Experimental results

| formula | unit cell, experimental |
|---|---|
| LaSnPt (Pnma, powder) | a = 7.558 Å, b = 4.657 Å, c = 8.053 Å |
| Pu2Co (P-62m) | a = 7.732 Å, c = 3.654 Å |
| SrS (Fm-3m, powder) | a = 6.024 Å |
| BaFe2As2 (I4/mmm, powder, tetragonal ThCr2Si2-type, 175 K) | a = 3.957 Å, c = 12.969 Å |
| Nd3AlO (Pm-3m, powder) | a = 4.89 Å |
| Bi2S3 (Pnma) | a = 11.316 Å, b = 3.971 Å, c = 11.178 Å, 25.11 Å³ per atom |
| SbO2 (Pnna) | a = 5.424 Å, b = 11.76 Å, c = 4.804 Å, 12.77 Å³ per atom |
| C6H21N4I3 (R3c, 100 K) | a = 16.501 Å, c = 9.592 Å, 11.09 Å³ per atom |